Consider Mn₂As₄H₃₂S₁₆N₈, which has a band gap of approximately 2.31 eV. For CoC₂(SN)₂, $E_g$ = 3.2 eV.